Gap
- SiAs: 1.45 eV
- Ag₂BaSiSe₄: 1.83 eV
- MgSiN₂: 5.6 eV
- ReSi₂: 0.13 eV